What is the band gap of Ca2.5Sr0.5Ti2O7? It is 3.9 eV.

What is the band gap of SrCdGeS₄? It is around 2.6 eV.